Bandgap
- EuAgSeF: 2.11 eV
- SnS0.1Se0.9: 0.86 eV
- gallium monoselenide (GaSe): 2.05 eV
- Ag2BaSnSe4: 1.42 eV